With a band gap of 5.0 eV, Sr(SbO3)2 is a wide-gap material. SrTb2S4 (E_g = 2.88 eV) is a semiconductor. For Sr2TaInO6, E_g = 3.84 eV. Consider Sr2CaWO6, which has a band gap of 3.6 eV.